Another example is CuGaS2, with a gap of 2.43 eV. What is the gap of UPtGa? It has none, as it is a metal. Going from Zn0.24Ga0.76N0.76O0.24 to CuAl0.5Ga0.5O2, the gap rises from 2.78 eV to 2.84 eV. Consider GaPO4, which has a gap of around 7.1 eV. LiGa2Rh has a gap of 0 eV. It is a metal.